Values from experiment

compound & method & unit cell \\
\hline
K2H4Pt (P42/mnm) & experiment & a = 5.582 Å, c = 8.085 Å \\
CsMnVF6 (Fd-3m) & experiment & a = 10.589 Å \\
Na3MgPCO7 (P21/m, powder) & experiment & a = 8.83 Å, b = 6.62 Å, c = 5.16 Å \\
PrRh6Ge4 (P-6m2) & experiment & a = 7.145 Å \\
H4RhC5IN2O2 (P21/c, 180 K) & experiment & 15.09 Å³ per atom \\
C18H12ClN3O3 (P-1, 293 K) & experiment & 10.51 Å³ per atom \\
Ga1.02Fe4.98 (Im-3m) & experiment & a = 2.905 Å \\
K2BH3C2O7 (Pnma, 302 K) & experiment & a = 13.158 Å, b = 7.059 Å, c = 7.833 Å, 12.13 Å³ per atom \\
BeH8SO8 (I-4c2) & experiment & a = 7.992 Å, c = 10.702 Å, 9.49 Å³ per atom \\
MnSO4 (Cmcm) & experiment & a = 5.267 Å, b = 8.046 Å, c = 6.848 Å, 12.09 Å³ per atom \\
Mg3GaNi2 (Fd-3m, 293 K) & experiment & a = 11.489 Å, 15.80 Å³ per atom \\
PrAl7Au3 (R-3c) & experiment & a = 8.092 Å, c = 21.066 Å, 18.10 Å³ per atom \\